Li0.062Ni0.938O ($E_g$ = 3.89 eV) is a wide-gap material.

For LiMn2O4, $E_g$ = 1.2 eV.

Take the bandgap of Li2W2O7 to be 4.03 eV.

It takes 3.57 eV to lift an electron across the bandgap of LiInS2.

With a bandgap of around 3.65 eV, Li2Nd2Ti3O10 is a wide-gap material.

With a bandgap of 2.17 eV, Li2MnO3 is a semiconductor.